## UAsSe (P4/nmm, at low temperature)
Measured results
magnetic order: ferromagnetic

## CoNdSi2 (Cmcm, of the Nd moments, by magnetic measurements, for Nd)
Measured results
magnetic order: antiferromagnetic